composition	value (measured) [cal/g-atom metal]
TiB (Pnma, polycrystal, 1673 K): Regular-solution interaction parameter W for Hf replacing Ti in (Ti1-xHfx)B at 1400 °C, whole composition range, with mixing enthalpy W·x(1-x); positive means endothermic mixing of TiB and HfB. A rough best fit (trial values 0 to 3000 cal) to measured metal-monoboride tie-lines, resting on an assumed interaction parameter for the Ti-Hf metal	2000
TiB (Pnma, polycrystal, 1673 K): Gibbs energy of formation of TiB minus that of isostructural HfB (all Ti replaced by Hf) at 1400 °C; negative means TiB is the more stable. Derived from measured tie-lines between (Ti,Hf)B and bcc Ti-Hf with a regular-solution model; scatter ±600 cal, up to ±1000 cal with the model's uncertainty	-2500